The conduction band of NbS₂Cl₂ lies 1.89 eV above its valence band.

BaNbO(IO₃)₅ is a wide-gap material with a gap of about 3.64 eV.

Nb is a metal, with no gap.

For LiNb₃O₈, the gap is 3.71 eV.

The gap of NbTe₂ is 0 eV, as it is metallic.

Consider CrNbO₄, which has a gap of approximately 2.39 eV.

With a gap of 3.22 eV, LaNb₃O₉ is a wide-gap material.

CoNb₃S₆ is a metal ($E_g$ = 0 eV).

The gap of NbSe₃ is 0 eV, as it is metallic.

How wide is the gap in Nb₃Cl₈? It's around 1.12 eV.